For Cs2Sn0.5Ti0.5Br6, the band gap is around 1.82 eV. The band gap of SnS1.25Se0.75 (1.71 eV) is narrower than that of AgAlSnSe4 (1.85 eV). ZnSnP14 is characterized by a band gap of 1.6 eV. SnS's band gap is 1.08 eV. The accepted value for the band gap of Ba2SnS3F2 is approximately 3.21 eV. Sn2SbS2I3 is a semiconductor with a band gap of 1.5 eV. Sn (white) has no band gap: it is a metal. With a band gap of approximately 1.87 eV, SnS1.7Se0.3 is a semiconductor. Another example is CdSnO3, with a band gap of about 3.0 eV.